What is the bandgap of copper(I) bromide? It is around 2.99 eV.

Lead bismuth oxybromide's bandgap is 2.47 eV.

$E_g$(Cs2SnCl5.77Br0.23) = 4.63 eV.

What is the bandgap of magnesium dibromide? It is 8.2 eV.

Take the bandgap of niobium pentabromide to be 2.0 eV.

The valence and conduction bands of mercuric bromoiodide are separated by about 2.7 eV.